Band-gap energy
- RbTaN2: 2.5 eV
- Rb3Sb: 1.0 eV
- RbTiPO5: 3.35 eV
- Rb2Ba(MoO4)2: 4.4 eV
- RbEuAsS3: 2.0 eV
- RbBiGeS4: 2.23 eV
- Rb2Sn4S9: 2.56 eV
- RbZn4As3: 0.58 eV
- Rb1.56Ni0.78Ti7.22O16: 2.45 eV
- RbCl: 8.29 eV